| Material | Band gap (eV) |
|---|---|
| Sr0.97La0.03TiO3 | 3.12 |
| LaAl2Ge2 | 0 |
| LaCu2Si2 | 0 |
| La3Ga5.5Nb0.5O14 | 3.95 |
| LaZrO2N | 2.8 |
| LaTmS3 | 1.6 |